| Material | E_g (eV) |
|---|---|
| Lu2NiMnO6 | 1.56 |
| LuRh5 | 0 |
| LuSi | 0 |
| La3LuSe6 | 1.26 |
| Cu2Lu | 0 |
| LaLuO3 | 5.6 |